Experimental results

When Ba0.89Rb0.05Sn0.06Fe2As2 (I4/mmm, doped, tetragonal ThCr2Si2 type) is measured, the unit cell is a = 3.925 Å, c = 13.21 Å. When CdC4ON2H7S2I (P21/c, 293 K) is measured, the unit cell is 14.53 Å³ per atom. When RbIO3 (R3m) is measured, the unit cell is c = 7.854 Å. Researchers measured K9Eu3Si12O32F2 (P-1, 296 K) and found that its unit cell is 15.32 Å³ per atom. Researchers measured LiAsF6 (R-3, powder) and found that its unit cell is a = 5.016 Å, c = 13.028 Å. When HgBa2CaCu2O6.22 (P4/mmm) is measured, the unit cell is a = 3.858 Å, c = 12.68 Å. Researchers measured NiO (Fm-3m, ceramic, rock salt, 300 K) and found that its unit cell is a = 4.18 Å. Researchers measured AlSeBr7 (Pc) and found that its unit cell is 34.65 Å³ per atom. Researchers measured Pd2.728Au0.400Sn0.872 (Pm-3m) and found that its unit cell is a = 3.984 Å. Researchers measured La0.6Pb0.4MnO3 (R-3c) and found that its unit cell is a = 5.522 Å, c = 13.404 Å. Researchers measured RbMnCuSe2 (I4/mmm) and found that its unit cell is a = 4.128 Å. Researchers measured Rb2PtF6 (P-3m1, powder, 298 K) and found that its unit cell is a = 5.954 Å, c = 4.805 Å. Researchers measured C9H9ClNO (P-1, 295 K) and found that its unit cell is 10.47 Å³ per atom. Researchers measured YbRh2Si2 (I4/mmm, tetragonal ThCr2Si2 type) and found that its unit cell is a = 4.007 Å. When Sr3ScB3O9 (R-3) is measured, the unit cell is a = 12.135 Å, c = 9.184 Å, 12.20 Å³ per atom. Researchers measured ZnAgP3O9 (Pcca) and found that its unit cell is a = 13.95 Å, b = 10.735 Å, c = 9.951 Å, 13.31 Å³ per atom. When Li4WO5 (Fm-3m) is measured, the unit cell is a = 4.167 Å. When Te3As2S3F12 (P21/c) is measured, the unit cell is 19.02 Å³ per atom. Researchers measured NdSeClO3 (Pnma) and found that its unit cell is a = 11.153 Å, b = 5.352 Å, c = 13.568 Å, 16.87 Å³ per atom. Researchers measured Rh15Ir2S15 (Pm-3m, cubic miassite type) and found that its unit cell is a = 9.918 Å. Researchers measured RbUO3 (Pm-3m) and found that its unit cell is a = 4.322 Å, 16.15 Å³ per atom. When C40H54BiCl7N4O5 (P1, 293 K) is measured, the unit cell is 10.15 Å³ per atom. When CaMn3O6 (P21/c) is measured, the unit cell is 10.85 Å³ per atom. When C10H5ClNO (P-1, 93 K) is measured, the unit cell is 10.15 Å³ per atom.